{"formula": "PbGe4O9 (P321, powder)", "source": "experimental", "unit cell": "a = 11.41 Å, c = 4.75 Å"}
{"formula": "HfCl (R-3m, 3-layer polytype, powder)", "source": "experimental", "unit cell": "c = 26.65 Å"}
{"formula": "In2Cu3P4O16 (P21/c)", "source": "experimental", "unit cell": "11.76 Å³ per atom"}
{"formula": "ZnB2Ir2 (I4/mmm)", "source": "experimental", "unit cell": "a = 2.963 Å, c = 12.621 Å, 11.08 Å³ per atom"}
{"formula": "CuH4C5NCl (P21/c, 100 K)", "source": "experimental", "unit cell": "11.23 Å³ per atom"}
{"formula": "CoH8C3N2O6 (P212121, 290 K)", "source": "experimental", "unit cell": "a = 7.336 Å, b = 7.934 Å, c = 13.87 Å, 10.09 Å³ per atom"}
{"formula": "Ho12InPt7 (I4/mcm)", "source": "experimental", "unit cell": "a = 11.369 Å, c = 14.462 Å, 23.37 Å³ per atom"}
{"formula": "CoRuSi2 (P213)", "source": "experimental", "unit cell": "a = 4.592 Å"}
{"formula": "CdCu2SnSe4 (I-42m)", "source": "experimental", "unit cell": "a = 5.81 Å"}
{"formula": "InAgO2 (R-3m, 3-layer polytype, powder)", "source": "experimental", "unit cell": "a = 3.277 Å, c = 18.887 Å"}
{"formula": "Ti0.975Cr0.025O2 (P42/mnm)", "source": "experimental", "unit cell": "c = 2.948 Å"}
{"formula": "Fe2PO5 (I41/amd, 17 K)", "source": "experimental", "unit cell": "a = 5.342 Å, c = 12.485 Å, 11.13 Å³ per atom"}